The gap of ZnEuGeS₄ is 2.26 eV. Consider InGaZn₉O₁₂, which has a gap of around 3.02 eV.